AuSe
Band gap: 0.6 eV

BaHgSe2
Band gap: 1.56 eV